CeCo2Si2 has no band gap: it is a metal.

Ce2Ni3Si5 is a metal, with no band gap.